Some typical values of the forbidden gap are 0.7 eV for In3As2P, 1.54 eV for Ga0.2In0.8P, 0.28 eV for MnP4 (C2/c), 0.38 eV for RuP4, 2.43 eV for Ag3PS4 and 2.2 eV for GaP0.8As0.2.